## Ti2P (P-62m)
Measured results
unit cell: a = 19.969 Å, c = 3.459 Å, 14.75 Å³ per atom

## HC2I (P-1, 223 K)
Measured results
unit cell: 18.49 Å³ per atom

## LiCa(AlH4)3 (P63/m, powder, hexagonal, derived from CdTh(MoO4)3 type, 300 K)
Measured results
unit cell: a = 8.92 Å, c = 5.9 Å

## LiCeGe2 (Pnma, 200 K)
Measured results
unit cell: a = 7.816 Å, b = 3.972 Å, c = 10.757 Å, 20.87 Å³ per atom

## CsB3O5 (P212121)
Measured results
unit cell: a = 6.213 Å, b = 8.521 Å, c = 9.17 Å, 13.49 Å³ per atom

## RbSmS2 (R-3m)
Measured results
unit cell: a = 4.143 Å, c = 22.88 Å

## SrFeAsF (P4/nmm, powder, tetragonal ZrCuSiAs type, 240 K)
Measured results
unit cell: a = 4 Å, c = 8.962 Å

## La2TeO2 (I4/mmm, powder)
Measured results
unit cell: a = 4.119 Å, c = 13.085 Å

## CH(NH2)2SnI3 (P4/mbm, tetragonal perovskite (beta), 200 K)
Measured results
unit cell: a = 8.882 Å

## BPO4 (I-4, powder, 295 K)
Measured results
unit cell: a = 4.345 Å, c = 6.641 Å

## YRh2 (Fd-3m)
Measured results
unit cell: a = 7.488 Å, 17.49 Å³ per atom

## Cs2InAgCl6 (Fm-3m, powder, cubic double perovskite (elpasolite), 300 K)
Measured results
unit cell: a = 10.47 Å